Yttrium oxide fluoride is characterized by a band gap of 7.2 eV. Cd₂NF possesses a band gap of 2.48 eV. Zinc fluoride possesses a band gap of 7.0 eV. With a band gap of approximately 1.85 eV, Sr2F2Bi0.667S2 is a semiconductor. Cadmium(II) fluoride is an insulator with a band gap of about 8.0 eV. It takes about 2.69 eV to lift an electron across the band gap of PbVO₂(SeO₃)F. Manganese difluoride is characterized by a band gap of 9.0 eV. Na₃Sn₂ClF₆ is a wide-gap material with a band gap of 3.88 eV. It takes approximately 9.7 eV to lift an electron across the band gap of lanthanum trifluoride. The band gap in CF0.5 amounts to 2.2 eV.